Some typical values of the band gap are 1.95 eV for SnS1.76Se0.24 and 0.15 eV for CuIr2S4.